The valence and conduction bands of KPbBiSe₃ are separated by approximately 0.58 eV. With a forbidden gap of 2.08 eV, CsPbPSe₄ is a semiconductor. PbSnS₂ is a semiconductor. Its forbidden gap is 1.05 eV. For Ca₂Pb, the forbidden gap is 0.46 eV. What is the forbidden gap of Pb₂WO₅ (C2/m)? It is 3.9 eV. PbSnF₄ (Eg = 3.5 eV) is a wide-gap material. Pb has a forbidden gap of 0 eV. It is a metal. Pb₃Yb is a metal, with no forbidden gap. Pb₃Se₂Br₂ has a 1.48 eV forbidden gap. PbGa₂GeS₆ has a 2.37 eV forbidden gap.